Some typical values of the band-gap energy are 1.71 eV for Tl2CdGeSe4, 2.59 eV for germanium(II) iodide (GeI2), 4.1 eV for Sr3GeOS4, 4.43 eV for indium digermanate, 3.15 eV for Li2CdGeS4 and 0 eV for tantalum digermanide.